Forbidden gap
- beryllium aluminum oxide (BeAl2O4): 9.0 eV
- beryllium telluride (BeTe): 2.8 eV
- LaBe13: 0 eV
- Zn0.59Be0.41Se: 3.64 eV
- Cd0.99Be0.01Te: 1.53 eV
- Be13Eu: 0 eV